Some typical values of the energy gap are 0 eV for thorium, 1.65 eV for ThSeO, 0 eV for thorium monosulfide and 1.7 eV for thorium(IV) nitride.